[lab-measured] Sc3CoC4 (Immm, 293 K): unit cell = a = 3.393 Å, b = 4.369 Å, c = 11.985 Å, 11.11 Å³ per atom
[lab-measured] H16C6BrN (P31c, 90 K): unit cell = a = 8.359 Å, c = 7.312 Å, 9.22 Å³ per atom
[lab-measured] DyNiAl4 (Cmcm, polycrystal, 1.6 K): unit cell = a = 4.042 Å, b = 15.323 Å, c = 6.589 Å
[lab-measured] Fe0.1Bi2Se3 (R-3m, doped, rhombohedral tetradymite, hexagonal setting, 300 K): unit cell = a = 4.14 Å, c = 28.656 Å
[lab-measured] LiCaP3O9 (P-1, 296 K): unit cell = 11.76 Å³ per atom
[lab-measured] AgH3C5O3 (P21/c, 293 K): unit cell = 10.87 Å³ per atom
[lab-measured] CsNdNb2O7 (Pmc21, powder, n=2 Dion-Jacobson layered perovskite, polar orthorhombic P21am, P21am setting, 300 K): unit cell = a = 5.471 Å, b = 5.45 Å, c = 11.159 Å
[lab-measured] FeClO (Pmmn): unit cell = a = 3.302 Å, b = 3.78 Å, c = 7.917 Å, 16.47 Å³ per atom
[lab-measured] Ba0.7Eu0.3TiO3 (Pm-3m, 91% dense, 295 K): unit cell = a = 3.978 Å
[lab-measured] C10H18MgN12O6 (P-1, 100 K): unit cell = 9.93 Å³ per atom
[lab-measured] URu2Si2 (I4/mmm): unit cell = a = 4.127 Å
[lab-measured] Li3BN2 (P42/mnm, 295 K): unit cell = a = 4.644 Å, c = 5.259 Å
[lab-measured] AlHO2 (Pmn21, 295 K): unit cell = a = 2.83 Å
[lab-measured] PH10C5N3O4 (C2/c, 293 K): unit cell = 9.80 Å³ per atom
[lab-measured] PbSe (Fm-3m, powder): unit cell = a = 6.14 Å
[lab-measured] Tb3Fe5O12 (Ia-3d): unit cell = a = 12.435 Å, 12.02 Å³ per atom
[lab-measured] Y5Si3 (P63/mcm): unit cell = a = 8.41 Å, c = 6.344 Å
[lab-measured] LaPt (Cmcm): unit cell = a = 3.974 Å, b = 11.037 Å, c = 4.558 Å
[lab-measured] LaCrAsO (P4/nmm, powder, 295 K): unit cell = a = 4.048 Å, c = 8.986 Å
[lab-measured] SrGa2B2O7 (Cmcm): unit cell = a = 11.726 Å, b = 8.374 Å, c = 5.706 Å
[lab-measured] MnCo1.56Ge0.44 (P63/mmc, powder, hexagonal Laves, 2x2x1 superstructure of MgZn2 type): unit cell = c = 7.728 Å
[lab-measured] HfH8S2O12 (Fddd, 100 K): unit cell = a = 5.488 Å, b = 11.609 Å, c = 25.871 Å, 8.96 Å³ per atom
[lab-measured] Ba7B4Se13 (C2/c): unit cell = 28.81 Å³ per atom
[lab-measured] Ca0.82Gd1.18CoO4 (Cmce): unit cell = a = 5.237 Å, b = 11.76 Å, c = 5.303 Å